Values from experiment

[experimental] Ca(MnSb)2 (P-3m1): bulk modulus = 42 GPa